KB3P2S10 exhibits a band gap of around 3.49 eV. The band gap of Hg7InS6Cl5 is 2.54 eV. Consider Ga2Sn2S5, which has a band gap of 2.14 eV. Na0.3K0.7Ag2PS4 exhibits a band gap of about 2.89 eV. RuS1.92 is a semiconductor with a band gap of 1.29 eV. The band gap in Li2SnS3 amounts to 2.38 eV. Cu3DyS3 is known to have a band gap of around 1.6 eV. For Ag6PS5Cl, E_g = 2.01 eV. For SnS1.25Se0.75, the band gap is 1.71 eV. AgAlS2 is a wide-gap material whose band gap is 3.13 eV.